RbF (Fm-3m, by drop calorimetry) | measured | heat of fusion 25.86 kJ/mol